Measured properties

As measured, CaPtO3 (Cmcm, powder, 291 K) is found to have a Grüneisen parameter of 1.2.

RbI (Fm-3m, 298.15 K) was studied experimentally, and its Grüneisen parameter equals 1.4.

As measured, Sr2VO4 (I4/mmm, polycrystal, 280 K) is found to have a Grüneisen parameter of 1.5.

Ge (Fd-3m, 295 K) was studied experimentally, and its Grüneisen parameter equals 0.79.